La4Bi3 is a metal (E_g = 0 eV). LaRu4Sb12 has a gap of 0 eV. It is a metal. LaVSb3 is metallic, so its gap is 0 eV. La2PbSe4's gap is 1.26 eV. The gap of La4FeSb2S10 (1.0 eV) is narrower than that of CdLa2S4 (2.6 eV).